HgSb4S8 is characterized by a band gap of 1.68 eV. BiSnSbO6 is a semiconductor whose band gap is 2.83 eV. Ce3Pt3Sb4 is characterized by a band gap of 0.08 eV. Rb3Sb is a semiconductor whose band gap is 1.0 eV. CeSb is a metal, with no band gap. The conduction band of RhAsSb lies 0.4 eV above its valence band.